Measured properties

Te (P3221): Approximate pressure at which trigonal Te transforms, on compression at room temperature, to the metallic Te-II phase (reported variously as monoclinic or triclinic; its space group was not determined in this measurement) | experimental | value 4 GPa
Cr3C2 (Pnma, powder, 295 K): Pressure up to which the ambient orthorhombic structure persists with no phase transition at room temperature (the highest pressure reached, so a lower bound on any transition pressure) | experimental | value 44.5 GPa